Another example is CsZnGdTe₃, with a band gap of around 2.12 eV.

Another example is LaGdCuO₄, with a band gap of approximately 1.8 eV.

GdMnO₃ is a semiconductor whose band gap is 1.2 eV.

The band gap of GdMo₆Se₈ is 0 eV, as it is metallic.

Another example is CsCdGdSe₃, with a band gap of 2.6 eV.

AgGaGeS₄ is a semiconductor whose band gap is 2.8 eV.

Take the band gap of CuAl0.5Ga0.5Se2 to be around 2.21 eV.

Eg(Ga₂Te₃) = 1.1 eV.

For Ga0.6In0.4Sb, the band gap is about 0.4 eV.

Eg(Ga0.6In1.4Se3) = 2.09 eV.